Consider K2Cu2ThS4, which has a bandgap of around 2.17 eV.

What is the bandgap of CdAlInS4? It is 3.2 eV.

The conduction band of Pb14As6S23 lies about 1.38 eV above its valence band.

Another example is SnS, with a bandgap of about 1.08 eV.

The bandgap of LiMo6S8 is 0 eV, as it is metallic.

What is the bandgap of Sr2SnS3F2? It is around 3.06 eV.